How wide is the energy gap in Ba2La2Zn(WO6)2? It's approximately 3.75 eV.

What is the energy gap of MgZn? It has none, as it is a metal.

ZnBi2O6 is a semiconductor with an energy gap of 1.8 eV.

Consider ZnGeAs2, which has an energy gap of 1.15 eV.